Reported measurements

## MoSe2 (P-6m2, film, 1 layer): Pressure above which the neutral exciton emission of monolayer MoSe2 on diamond splits in two on compression, assigned to the direct-to-indirect gap change (K-Lambda crossover of the conduction band minimum)
Experimental results
value: 3.7 GPa

## Gd (R-3m, monoclinic C2/m high-pressure phase): volume collapse (5%) to monoclinic C2/m
Experimental results
value: 59 GPa

## BN (R3m): Elastic constant C44 of BN in the P63/mmc structure (hBN, AA' stacking) at room temperature; the value of that phase itself, not a difference from R3m
Experimental results
value: 7.7 GPa

## Cd(GaS2)2 (I-4, 295 K): Pressure above which the tetragonal crystal turns irreversibly into a Raman-inactive phase, probably disordered rocksalt, on first compression
Experimental results
value: 15 GPa

## Na2S (Fm-3m, powder, 295 K): Hydrostatic-type compression in a diamond anvil cell (not biaxial strain): approximate pressure at which cubic antifluorite Na2S transforms to the orthorhombic anticotunnite (PbCl2-type, Pnma) structure at room temperature
Experimental results
value: 7 GPa

## Ru (P63/mmc, powder, 300 K): Resistance of the hcp Ru cell volume to hydrostatic pressure, K0 = -V dP/dV at zero pressure (positive = volume shrinks), from a third-order Birch-Murnaghan fit of room-temperature volumes from 0 to 151 GPa (V0 = 27.122 A^3 per cell, K0' = 4.150)
Experimental results
value: 323.4 GPa

## CaF2 (Pnma, powder): Onset pressure of the change from cubic fluorite CaF2 (Fm-3m) to the cotunnite phase (Pnma) on room-temperature compression in helium, the most hydrostatic medium tried; Pnma is the high-pressure form, and the two coexist up to 12.5 GPa
Experimental results
value: 7.5 GPa

## CaSi2 (R-3m, 783 K): Pressure at which rhombohedral (R-3m) CaSi2 transforms to the tetragonal alpha-ThSi2-type (I41/amd) structure when heated to 783 K
Experimental results
value: 5.76 GPa